Some typical values of the bandgap are 1.08 eV for Tl₂Sn(AsSe₃)₂, 0.93 eV for SnSe0.87S0.1I0.03, 2.04 eV for Cu1.97Zn0.98Ge0.09Si0.93Se4 and 0.43 eV for Fe0.17ZrSe2.